Sodium trioxovanadate(V) (NaVO3) has a 3.1 eV band gap.

Tetravanadium heptoxide exhibits a band gap of about 0.15 eV.

EuV2BiO8 exhibits a band gap of 2.64 eV.

Praseodymium orthovanadate (PrVO4)'s band gap is approximately 3.06 eV.